Reported measurements

YIr2Si2 (P4/nmm, powder) by measurement -> unit cell a = 4.094 Å, c = 9.686 Å
Fe1.66Ni0.34SiO4 (Pnma) by measurement -> unit cell c = 4.788 Å
La0.79Y0.21H3 (Fm-3m) by measurement -> unit cell a = 5.578 Å
H6C6S (Pbcn, 90 K) by measurement -> unit cell a = 13.815 Å, b = 11.464 Å, c = 7.191 Å, 10.95 Å³ per atom
HfMnP (Pnma) by measurement -> unit cell a = 6.38 Å, b = 3.61 Å
AlCr0.6Fe0.4Co2 (Fm-3m) by measurement -> unit cell a = 5.73 Å
Rb2CrH2Cl5O (Pnma, 295 K) by measurement -> unit cell a = 13.812 Å, b = 9.771 Å, c = 7.152 Å, 21.94 Å³ per atom
LiBaCoF6 (P21/c, powder) by measurement -> unit cell c = 8.438 Å
Pd0.322Pt0.678 (Fm-3m) by measurement -> unit cell a = 3.911 Å
BaSi6 (Cmcm, 293 K) by measurement -> unit cell a = 4.479 Å, b = 10.368 Å, c = 11.963 Å, 19.84 Å³ per atom
La2ZnRhO6 (P21/c) by measurement -> unit cell 12.50 Å³ per atom
SrTiN2 (P4/nmm, powder) by measurement -> unit cell a = 3.88 Å, c = 7.699 Å
MnPbS2O8 (P43212) by measurement -> unit cell a = 6.75 Å, c = 13.764 Å, 13.06 Å³ per atom
CeN (Fm-3m, powder) by measurement -> unit cell a = 5.022 Å
(NH4)3H(SO4)2 (C2/c, 3-layer polytype, 293 K) by measurement -> unit cell a = 15.439 Å, b = 5.863 Å, c = 10.16 Å
BaTi2O5 (C2, 293 K) by measurement -> unit cell 12.70 Å³ per atom
Cs2Cu3SnF12 (R-3m, hexagonal uniform kagome, room-temperature phase, hexagonal setting, 300 K) by measurement -> unit cell a = 7.142 Å, c = 20.381 Å
H4CSN2 (P21/c) by measurement -> unit cell 11.88 Å³ per atom
FePSSe2 (R-3) by measurement -> unit cell a = 6.214 Å, c = 19.642 Å
ErZrSb (I4/mmm, powder) by measurement -> unit cell a = 4.204 Å
KS (P-62m) by measurement -> unit cell a = 8.49 Å, c = 5.84 Å
Zr0.992Hf0.008SiO4 (I41/amd) by measurement -> unit cell a = 6.593 Å, c = 5.971 Å
BaO2 (I4/mmm) by measurement -> unit cell a = 3.78 Å
Tl2PtCl6 (Fm-3m) by measurement -> unit cell a = 9.755 Å, 25.79 Å³ per atom